$E_g$(PbHg3Ti4O12) = 2.12 eV.

The band gap in CoTiO3 amounts to 2.25 eV.

Ti2CuS4 is a metal, with no band gap.

How wide is the band gap in TiOCl? It's 1.8 eV.

It takes 3.16 eV to lift an electron across the band gap of Ti0.997V0.003O2.

The conduction band of Sr0.93La0.07TiO3 lies around 3.15 eV above its valence band.